Table 8. Band gap of some solids
Material	Eg (eV)
ThGa2	0
BaGa4Se7	2.64
CuGa0.75In0.25Se2	1.46
In1.6Ga0.4HgSe4	1.69